Laboratory data

- Bi2Te3 (R-3m): Highest saturation moment per Mn atom in the ferromagnetic phase of Mn-doped Bi2Te3 crystals with Curie temperatures of 9 to 13 K (Mn content not given in the abstract); uncertainty ±0.5: value (measured) 4.4 muB per Mn